What is the band gap of OsAs2? It is around 0.9 eV. SiAs is characterized by a band gap of 1.45 eV. As0.41P0.59 is known to have a band gap of approximately 0.19 eV. The conduction band of In0.821Ga0.179As lies 0.54 eV above its valence band. With a band gap of 1.07 eV, LaOMnAs is a semiconductor. The band gap of K3Ta2AsS11 is about 2.21 eV. RuPAs is a semiconductor. Its band gap is around 0.8 eV. Take the band gap of Cu3AsSe4 (I-42m) to be approximately 0.88 eV. SbAs has a band gap of 0 eV. It is a metal. Ca5As2(NH)2 is known to have a band gap of 2.01 eV.